V₃As
Band gap: 0 eV

LaOs₄As₁₂
Band gap: 0 eV

NdCoAsO
Band gap: 0 eV

Tl₃AsSe₃
Band gap: 1.3 eV

RbSnAsS₅
Band gap: 2.07 eV

RhAs₂
Band gap: 1.15 eV